For lithium metagermanate (Li₂GeO₃), the band gap is 6.0 eV. How wide is the band gap in Li₃Sb (hexagonal)? It's 1.0 eV. Li0.1Zn0.9Ge1.1Ga0.9N3 possesses a band gap of 3.1 eV. The band gap of LiVCuO₄ is 2.15 eV. Consider LiMgVO₄, which has a band gap of around 3.43 eV. For LiNb0.75Ta0.25O3, the band gap is 4.1 eV.